{"formula": "Ti2Al0.1Cu0.9N (P63/mmc)", "source": "lab-measured", "unit cell": "a = 3.026 Å, c = 13.402 Å"}
{"formula": "C9H9BrO3 (P21, 298 K)", "source": "lab-measured", "unit cell": "11.11 Å³ per atom"}
{"formula": "BiI3 (R-3)", "source": "lab-measured", "unit cell": "a = 7.516 Å, c = 20.718 Å, 42.23 Å³ per atom"}
{"formula": "CdNb2O6 (Pbcn, powder)", "source": "lab-measured", "unit cell": "b = 5.848 Å"}
{"formula": "LaSeF (P4/nmm)", "source": "lab-measured", "unit cell": "a = 4.138 Å, c = 7.152 Å"}
{"formula": "P2W3O13 (Pnma)", "source": "lab-measured", "unit cell": "a = 11.987 Å, b = 5.32 Å, c = 15.55 Å, 13.77 Å³ per atom"}
{"formula": "Na2ZrGeO5 (P21/c)", "source": "lab-measured", "unit cell": "13.09 Å³ per atom"}
{"formula": "CsTl0.84Cl3 (Fm-3m, 100 K)", "source": "lab-measured", "unit cell": "a = 10.823 Å"}
{"formula": "LiCHN4 (C2221)", "source": "lab-measured", "unit cell": "a = 13.499 Å, b = 14.389 Å, c = 14.125 Å"}
{"formula": "HgTe (F-43m)", "source": "lab-measured", "unit cell": "a = 6.48 Å, 34.01 Å³ per atom"}
{"formula": "MgZn2P2H24O20 (P21/c)", "source": "lab-measured", "unit cell": "9.06 Å³ per atom"}
{"formula": "Pd0.975Mn1.05Te0.975 (F-43m, 295 K)", "source": "lab-measured", "unit cell": "a = 6.274 Å"}